Consider La2TiZnO6, which has a bandgap of about 3.9 eV. For RbZn4As3, the bandgap is approximately 0.58 eV. For Ni3ZnN, the bandgap is zero. The bandgap in ZnSe amounts to 2.7 eV. Mn0.55Zn0.45GeN2 is known to have a bandgap of around 2.6 eV. Cd0.908Zn0.092Te is characterized by a bandgap of 1.56 eV. ZnAl2S4 has a 3.42 eV bandgap. The bandgap of Zn0.76Ga0.24N0.24O0.76 is around 2.83 eV. For Gd2TiZnO6, $E_g$ = 3.8 eV. For Cu2.03Zn1.04Ge0.66Si0.31Se4, the bandgap is 1.47 eV.